K2Zn3Se4
Gap: 3.0 eV

FeAsSe
Gap: 0.6 eV

BaFe1.79Se3
Gap: 0.3 eV

AgInSnSe4
Gap: 0.94 eV